Li2SrSiS4's band gap is around 3.94 eV. Ca2Si5N8 possesses a band gap of 4.96 eV. It takes 3.93 eV to lift an electron across the band gap of Na2Ga2SiS6. The band gap of Na3Si17 is 0 eV, as it is metallic. For iridium trisilicide, the band gap is zero. Going from CsYSiS4 to Li2ZnSiS4, the band gap rises from 3.8 eV to 3.9 eV. PrPt3Si is a metal, with no band gap. UAu2Si2 has a band gap of 0 eV. It is a metal. With a band gap of 0.84 eV, Ca6SiGeO2 is a semiconductor.